The band gap in Al2Ag2Bi2S3Cl8 amounts to around 2.2 eV. For Li4CdSn2S7, the band gap is 2.59 eV. Cs4GeP4S12 has a band gap of 3.1 eV. CsYbZnS3 is a semiconductor. Its band gap is approximately 2.61 eV. Eg(SnS0.83Se1.17) = 1.53 eV. It takes 2.35 eV to lift an electron across the band gap of LaS0.513Se0.487F.